Measured properties

Measurements on Mn3Al2Si3O12 (Ia-3d, 156 K) yield a unit cell of a = 11.61 Å, 9.8 Å³ per atom. Measurements on Rb2HgO2 (I4/mmm) yield a unit cell of a = 4.13 Å, c = 14.19 Å, 24.2 Å³ per atom.